The accepted value for the bandgap of Ba2As1.25Bi0.75Se5 is 1.37 eV.

The conduction band of Pb7Bi4Se13 lies 0.29 eV above its valence band.

The bandgap of SnS0.3Se0.7 is 0.91 eV.

ZnSe0.5Te0.5 is a semiconductor with a bandgap of 2.3 eV.